How wide is the forbidden gap in LaOBiS2? It's around 1.0 eV. KAgCdS2's forbidden gap is around 1.92 eV. Manganese thiogallate (MnGa2S4)'s forbidden gap is 3.47 eV. Another example is KCeSiS4, with a forbidden gap of around 2.68 eV. CdEr2S4 is a semiconductor. Its forbidden gap is around 1.8 eV. For La3Ge2S8I, Eg = 3.1 eV. The forbidden gap is 3.32 eV in Cs2ZnGe3S8, against 1.17 eV in Tl2Sn2S5. For CuGaSSe, the forbidden gap is about 2.08 eV. Tl3NbS4 has a forbidden gap of about 2.58 eV.